Laboratory data

composition, source, unit cell
"CuAlO2 (R-3m, 3-layer polytype, powder)", lab-measured, "a = 2.86 Å, c = 16.94 Å"
CaCu3(GeO3)4 (Im-3), lab-measured, a = 7.202 Å
TbTe3 (Cmcm), lab-measured, b = 25.64 Å
Tm2Cu2O5 (Pna21), lab-measured, "a = 10.735 Å, b = 3.458 Å, c = 12.37 Å, 12.75 Å³ per atom"